Reported measurements

| compound | unit cell, experimental |
|---|---|
| Mn0.4Co0.6NiGe (P63/mmc) | a = 4.027 Å, c = 5.149 Å |
| KFe2As2 (I4/mmm, powder, ThCr2Si2-type tetragonal (122-type)) | a = 3.841 Å, c = 13.837 Å |
| SrTa2Bi2O9 (Aea2) | a = 5.533 Å, b = 25.125 Å, c = 5.534 Å, 13.74 Å³ per atom |
| BiTePd (P213) | a = 6.642 Å |
| BaSnGe3O9 (P-6c2) | a = 6.894 Å, c = 10.233 Å, 15.04 Å³ per atom |
| USi2Ru2 (I4/mmm) | a = 4.13 Å, c = 9.6 Å, 16.37 Å³ per atom |
| KCu3Te2 (C2/m) | 23.66 Å³ per atom |
| K2BaMnV2O8 (P-3m1, 293 K) | a = 5.734 Å, c = 7.386 Å, 15.02 Å³ per atom |
| Nd2Zr2O7 (Fd-3m) | a = 10.684 Å, 13.86 Å³ per atom |
| CuP2 (P21/c) | 16.14 Å³ per atom |
| TiPbO3 (P4mm, 298 K) | a = 3.905 Å, c = 4.156 Å, 12.68 Å³ per atom |
| Sc2O3 (Ia-3, powder) | a = 9.841 Å |
| Cd2P3I (Cc) | 23.74 Å³ per atom |
| Cs2SeCl6 (Fm-3m) | a = 10.26 Å, 30.00 Å³ per atom |
| Ba2CuP2O9 (P21/m, 293 K) | 14.63 Å³ per atom |
| C7H8N2O2 (P-1, 223 K) | a = 4.462 Å, b = 9.275 Å, c = 10.541 Å |
| Hg0.95Fe0.05Se (F-43m) | a = 6.063 Å |
| C26H12Br4GaS14 (P21/m, 298.1 K) | a = 7.073 Å, b = 35.602 Å, c = 7.661 Å |
| C4H16N2PdBr4 (Cmce, orthorhombic room-temperature phase, 295 K) | a = 18.457 Å, b = 7.32 Å, c = 9.844 Å |
| Ni4W (I4/m) | a = 5.73 Å, c = 3.553 Å, 11.67 Å³ per atom |
| KAl2P2H5O11 (P212121) | a = 9.192 Å, b = 9.692 Å, c = 9.807 Å, 10.40 Å³ per atom |
| Ce0.83Lu0.17O1.915 (Fm-3m) | a = 5.396 Å |
| RbHo2Cu3S5 (Cmcm, 153 K) | a = 3.945 Å, b = 13.915 Å, c = 16.408 Å, 20.47 Å³ per atom |
| SnO2 (P42/mnm, powder) | a = 4.736 Å, c = 3.186 Å |
| BaBrF (P4/nmm) | a = 4.508 Å |
| Na0.78Cu0.22Fe0.11Mn0.67O2 (P63/mmc, powder, P2-type layered hexagonal) | a = 2.906 Å, c = 11.17 Å |
| LuAl3 (Pm-3m) | a = 4.186 Å |
| H5C5BrNCl (P-1, 295 K) | 13.22 Å³ per atom |
| SrNdCuS3 (Pnma, polycrystal) | a = 11.083 Å, b = 4.089 Å, c = 11.477 Å |
| CsTmS2 (P63/mmc) | a = 4.02 Å |
| LaNi2Si (R-3m, SrCu2Ga type, rhombohedral, hexagonal setting, 300 K) | a = 4.026 Å, c = 15.066 Å |
| Na3RhN6O12 (R-3m) | a = 7.96 Å, c = 14.819 Å, 12.32 Å³ per atom |